What is the energy gap of Eu₄O₄Se₃? It is 1.26 eV. Another example is Eu₂CuO₄, with an energy gap of 1.7 eV. Na₂H₃C₃N₃O₄ is an insulator whose energy gap is 5.06 eV. Another example is MgBi₂O₆, with an energy gap of about 1.8 eV. With an energy gap of 1.4 eV, Rh₂O₃ (I) is a semiconductor. For Na₂HC₃N₃O₃, E_g = 5.06 eV.